What is the band gap of erbium (Er)? It has none, as it is a metal.

Er₂Ti₂S₂O₅ possesses a band gap of approximately 1.94 eV.

The conduction band of Er₃GaS₆ lies about 3.08 eV above its valence band.

ErPdSb has a 0.28 eV band gap.

Cu₃DyS₃ has a band gap of 1.6 eV.

The conduction band of Dy₂Mo₂O₇ lies around 0.17 eV above its valence band.